BaBiSe3
Gap: 0.9 eV

Ba2Mn2Sb2O
Gap: 0.59 eV